LaSbSe2O
Bandgap: 1.0 eV

Ba2ScSbO6
Bandgap: 4.2 eV

KSnSb
Bandgap: 0.54 eV

KHgSb
Bandgap: 0.2 eV